Table 7. Band gap of some solids
Material	E_g (eV)
AgPbSbS3	1.5
V2PbO6	2.6
PbTe0.5Se0.35S0.15	0.33
PbTe0.45Se0.35S0.2	0.34
Li2PbGeS4	2.41
YPd2Pb	0